How wide is the bandgap in Sr0.95Ti0.995Cu0.005O3? It's 3.3 eV.

CuAl has no bandgap: it is a metal.